Table 3. Bandgap of some solids
Material	E_g (eV)
CuGaS1.5Se0.5	2.29
Li3GaP2	2.18
Ga0.4In1.6Se3	2.04
Bi2Ga4O9	2.75